The band gap in Ba3In2Cu2S2O5 amounts to approximately 1.77 eV.

The accepted value for the band gap of HgGaInS4 is approximately 2.41 eV.

It takes 4.12 eV to lift an electron across the band gap of SmInO3.

Eg(InF3) = 8.2 eV.